Forbidden gap
- Y3Si5N9O: 4.0 eV
- PbSbO2I: 2.48 eV
- CrO3: 2.0 eV
- SrPbO3: 1.76 eV
- TiOCl: 1.8 eV
- Sb4Br2O5: 3.4 eV
- BaZr0.9999Bi0.0001O3: 4.9 eV
- Fe1.4Ga0.6O3: 2.46 eV
- EuC4O4: 2.64 eV
- LiNb3O8: 3.71 eV